LiBiO3 has a 1.63 eV band gap.

It takes 0.2 eV to lift an electron across the band gap of Bi2Te1.5S1.5.

Bi3Rh has no band gap: it is a metal.

Tl3Bi3(PS4)4 is characterized by a band gap of 1.88 eV.

Bi0.6Dy0.4VO4 possesses a band gap of approximately 2.62 eV.

Bi2Ti2O7 ($E_g$ = 3.0 eV) is a semiconductor.